Reported measurements

Measurements on CO (P63/mmc) yield a melting point of 68.13 K.
By experiment, one obtains for Y4Al2O9 (P21/c) a melting point of 2293 K.
By experiment, one obtains for BaWO4 (I41/a) a melting point of 1748 K.
Measurements on Lu3Al5O12 (Ia-3d) yield a melting point of 2283 K.
Measurements on CaTiSiO5 (C2/c) yield a melting point of 1655 K.
By experiment, one obtains for ZnSe (P63mc) a melting point of 1796 K.
Measurements on NaHg2 (P6/mmm) yield a melting point of 626.2 K.
By experiment, one obtains for LiInSe2 (Pna21, powder) a melting point of 1183 K.
Measurements on ZnGeP2 (F-43m) yield a melting point of 1298 K.
By experiment, one obtains for Cu (Fm-3m) a melting point of 1358 K.
Measurements on Na2GeO3 (Cmc21) yield a melting point of 1356 K.
By experiment, one obtains for Co0.852Se (P63/mmc) a melting point of 1351 K.
By experiment, one obtains for Cu2HgGeS4 (Pmn21, polycrystal) a melting point of 1209 K.
By experiment, one obtains for Zn2SiO4 (R-3) a melting point of 1785 K.
Measurements on RbCl (Fm-3m) yield a melting point of 997.1 K.
Measurements on C2H6O (Pc) yield a melting point of 159 K.